Rb₂CdP₂Se₆
Bandgap: 2.58 eV

CuGaS1.5Se0.5
Bandgap: 2.29 eV

Ba₃SiSe₅
Bandgap: 2.58 eV

Fe₃Se₄
Bandgap: 0 eV

AgAsSe₂
Bandgap: 0.9 eV

SnS1.74Se0.26
Bandgap: 1.92 eV